AlGaAs2 (F-43m): Depth of the excited state of the deep donor below the L conduction-band minimum (positive = below L) in Si-doped AlxGa1-xAs, constant for 0.20 < x < 0.55 and so holding at x = 0.5; dilute doping | lab-measured | value 106 meV
P (Cmce, nanostructure, 3 layers): Work function of the gold substrate minus that of a three-layer black phosphorus sheet lying on it (positive means the sheet's is lower); 555 ± 7 meV, against 693 meV for thick flakes, so the work function rises on thinning | lab-measured | value 555 meV
SrCuO2 (Cmcm, 4 K): Approximate size of the spin pseudogap that opens in the magnetic (two-spinon) excitation spectrum along the Cu-O chains when 1% of Cu is replaced by nonmagnetic Mg, at 4 K; the undoped crystal's spin spectrum is gapless. This is a magnetic excitation gap, not the electronic band gap | lab-measured | value 7 meV
Si (Fd-3m): Energy barrier for a neutral off-centre substitutional oxygen atom (VO or A centre) in silicon to reorient between its equivalent Si-O-Si positions in the vacancy, at zero stress; dilute limit | lab-measured | value 388 meV
Ga2O3 (C2/m, film): Activation (binding) energy of the shallow Hf donor in Hf-doped heteroepitaxial beta-Ga2O3 films, from electrical transport; positive means below the conduction-band minimum (Hf amount not stated) | lab-measured | value 47.6 meV
GaTe (C2/m, 12 K): Height above the valence band maximum of the deeper of two acceptor levels in as-grown p-type GaTe that are commonly attributed to Ga vacancies (defect identity and site not established directly) | lab-measured | value 146 meV
Nb3CrS6 (P6322, 8 K): Heisenberg exchange constant J2 between nearest Cr atoms in adjacent Cr planes of CrNb3S6 (6 neighbours at 6.90 A), from a J1-J2-J3 plus easy-plane anisotropy fit to measured spin waves with S = 3/2; negative means ferromagnetic (parallel planes favoured over alternating ones) | lab-measured | value -1.02 meV
InP (F-43m): Ionisation energy of the dilute shallow Si donor in InP, as depth below the conduction-band minimum (positive means below it); an approximate value quoted in common for the shallow donors Si, S, Sn and Ge | lab-measured | value 7.65 meV
InP (P63mc, nanostructure, 15 K): Band gap of wurtzite InP minus that of zinc-blende InP, from the photoluminescence peaks of single nanowires of each phase at 15 K (1.49 eV in wurtzite, 1.418 eV in zinc blende). Positive means wurtzite has the wider gap, so the gap falls on going from wurtzite to zinc blende | lab-measured | value 80 meV
GaAs (F-43m, film): Ionisation energy of the dilute shallow sulfur donor in GaAs (depth of its ground state below the conduction-band minimum), in layers with 1e14 to 1e16 carriers per cm3 | lab-measured | value 6.1 meV
WS2 (P63/mmc, film, 1 layer): Zero-phonon energy of the occupied in-gap level of an isolated, negatively charged C atom on an S site in monolayer WS2, relative to the Fermi level set by the graphene/SiC substrate (negative is below it) | lab-measured | value -190 meV
Si (Fd-3m): Ground-state ionisation energy of the Ga acceptor in silicon (level above the valence band maximum) | lab-measured | value 72.7 meV
BaSi2 (Pnma, film): Acceptor level of Al in Al-doped p-type BaSi2, as a depth above the valence band maximum (positive = inside the gap); the shallower of two values reported for Al-doped films (the other is 140 meV); Al content not stated | lab-measured | value 50 meV
GaAs (F-43m, film): Height of the 1S3/2 ground level of the isolated carbon acceptor (dilute C on the As site) above the valence band edge of GaAs | lab-measured | value 26.5 meV
Cu2O (Pn-3m, film): Ionisation energy, above the valence band top, of the extra acceptor level that appears in Cu2O films doped with Mg (5% of cations on average, below 1% inside the grains). Mean of as-deposited and air-annealed films, +/- 9 meV; attributed to a complex of Mg with two Cu vacancies. Undoped films show only a 251 meV acceptor | lab-measured | value 125 meV
Te2Mo (P63/mmc): Depth of the Br-on-Te shallow donor level below the conduction band edge in bulk 2H-MoTe2 (positive = below the edge), taken as the activation energy of the resistivity between 27 and 100 K; dilute doping, about 2e18 electrons per cm3 (roughly 0.01% of Te sites) | lab-measured | value 28 meV